B4Rh4Sm is a metal, with no band gap. Sm2Ti2S2O5's band gap is about 2.0 eV. The band gap of SmNbO4 is around 4.95 eV. The band gap in ZnSiP2 amounts to 2.1 eV. RhSi3Th is a metal, with no band gap. For Lu2Si2O7, E_g = 7.15 eV.